| Material | Band gap (eV) |
|---|---|
| Sr2SnSe3F2 | 2.24 |
| RhSe3 | 0.7 |
| Sr3Ge2O4Se3 | 2.96 |
| Hg3Se2Br2 | 2.22 |
| TlSe | 0.74 |
| HfS1.36Se0.64 | 1.66 |